| Material | $E_g$ (eV) |
|---|---|
| CsHf0.5W1.5O6 | 3.5 |
| Xe | 9.3 |
| Y₃Os₈B₆ | 0 |
| Pt₂Y | 0 |